The band gap is 8.23 eV for CsBe2BO3F2, 0 eV for LaBe13, 1.72 eV for Cd0.9Be0.1Te, 0 eV for RhBe2, 0.62 eV for BiTeBr, 1.63 eV for LiBiO3, 1.26 eV for KBi3S5, 2.7 eV for Bi2MoO6, 2.71 eV for BiYWO6 and 0.17 eV for Bi(SbTe2)3.